YCu2 has a band gap of 0 eV. It is a metal.

Y2Ta2O5N2 is a semiconductor whose band gap is around 2.2 eV.

What is the band gap of YC2? It has none, as it is a metal.

Ru2YZn20 is a metallic conductor, and has no band gap.